The accepted value for the band gap of RbBe2BO3F2 is approximately 8.18 eV.

Rb3Bi2Br9 possesses a band gap of 2.62 eV.

Consider Rb3Sb, which has a band gap of about 1.0 eV.

It takes 3.9 eV to lift an electron across the band gap of RbGeCl3.

The accepted value for the band gap of Rb1.54Cu0.77Ti7.23O16 is 2.35 eV.

RbSmGeSe4 has a 2.2 eV band gap.